Tl (P63/mmc): Pressure of the triple point of Tl at which the hcp, bcc and fcc phases have equal Gibbs energy (at 110 degC) by measurement -> value 37 kbar
H4NF (P63mc, 295 K): Pressure at which wurtzite NH4F (phase I) transforms on compression to the denser phase II, at room temperature by measurement -> value 3.8 kbar
Bi (C2/m, Bi-II monoclinic to Bi-III incommensurate host-guest, 300 K): Bi-II to Bi-III, approximate onset by measurement -> value 26 kbar
Zn(CN)2 (Pn-3m, powder, cubic to orthorhombic): cubic to orthorhombic transition by measurement -> value 10 kbar
InSe (R3m, 3-layer polytype, 295 K): Approximate pressure at which layered InSe transforms to the metallic rock-salt phase on quasi-hydrostatic compression at room temperature, seen as an abrupt drop in resistivity by measurement -> value 105 kbar
Lu2Si2O7 (C2/m): Pressure at which the triclinic B polymorph of Lu2Si2O7 first appears as pressure is raised, in the pressure-temperature phase diagram mapped over 0-70 kbar and 20-1600 degC. It is a boundary found with heating, not a room-temperature compression threshold; the monoclinic D and tetragonal X polymorphs appear at lower pressures by measurement -> value 40 kbar
MnSi (P213, 0.235 K): Critical hydrostatic pressure above which the helimagnetic order and its static moment vanish, in a first-order transition, at 0.235 K by measurement -> value 14.9 kbar
InAs (F-43m): Pressure at which zinc-blende InAs transforms on compression to its high-pressure phase, presumed to be rock salt by measurement -> value 70 kbar
SmS (Fm-3m, rock salt, semiconducting to metallic): isostructural semiconductor to metal transition on increasing pressure by measurement -> value 6.5 kbar
ZrZn2 (Fd-3m, 2.3 K): Critical hydrostatic pressure at which the ordered ferromagnetic moment (0.17 muB per formula unit at zero pressure) drops discontinuously to zero, at 2.3 K by measurement -> value 16.5 kbar
SmS (Fm-3m, rocksalt, black to gold isostructural transition, 300 K): first-order isostructural valence transition, black (semiconductor) to gold (metal) by measurement -> value 6.5 kbar
Al2ZnS4 (Fd-3m): Critical hydrostatic (compressive) pressure at which spinel ZnAl2S4 transforms reversibly to a denser phase, thought to be like calcium ferrite; the two phases coexist from 180 to 230 kbar by measurement -> value 230 kbar
Ba (Im-3m, 295 K): Equilibrium pressure of the bcc (Ba I) to hcp (Ba II) transition at 22 °C, at which the two phases have equal Gibbs energy; bcc is stable below it and hcp above (uncertainty ±0.5 kbar) by measurement -> value 55 kbar
CH4N2S (P21/c): Pressure of the first structural phase transition of ammonium thiocyanate on compression, at which it leaves its ambient-pressure monoclinic phase by measurement -> value 2 kbar
Bi (R-3m): Approximate applied pressure at which rhombohedral Bi turns from semimetal to semiconductor, as its conduction-valence band overlap falls to zero with increasing pressure by measurement -> value 25 kbar
K (Im-3m, 295 K): Pressure at which potassium changes from bcc (K-I) to fcc (K-II) at room temperature; fcc is the stable phase above it, up to the next transition at 188 kbar by measurement -> value 114 kbar
Yb2Pd2In (P4/mbm, powder, tetragonal P4/mbm to monoclinic P21/c, 290 K): tetragonal to monoclinic structural transition by measurement -> value 6.5 kbar
InSe (R3m, layered to NaCl-type): layered semiconductor to metallic NaCl-type phase, from X-ray diffraction and reflectivity by measurement -> value 100 kbar
Pb (Fm-3m, 295 K): Pressure at which fcc lead transforms to hcp lead at room temperature (hcp is the stable phase above it, fcc below; uncertainty 10 kbar) by measurement -> value 130 kbar
NiS2 (Pa-3, cubic pyrite): antiferromagnetic metal to paramagnetic metal, from peak of the T^2 resistivity coefficient by measurement -> value 76 kbar
MnAu2 (I4/mmm, polycrystal): Critical hydrostatic pressure above which the helical (spin-spiral) order of MnAu2 collapses into ferromagnetism in zero field, below 50 K by measurement -> value 16.4 kbar
NiS2 (Pa-3, cubic): Mott insulator to metal transition at low temperature by measurement -> value 30 kbar
V2O3 (C2/c, antiferromagnetic insulator to metal): critical hydrostatic pressure suppressing the metal-insulator transition by measurement -> value 26 kbar
HgS (F-43m): Pressure at which zinc-blende HgS with 7% of the Hg replaced by Mn turns into the cinnabar phase on loading; it is up from 12.5 kbar at 2% Mn, so Mn stabilises zinc blende against cinnabar by measurement -> value 24.4 kbar